In the laboratory, Co(AsO3)2 (P-31m, powder, for Co) shows an ordered moment of 2.66 μB.
According to lab measurements, Er2CoGa8 (P4/mmm, at 0.3 K, by neutron diffraction, on a powder, for Er) has an ordered moment of 4.71 μB.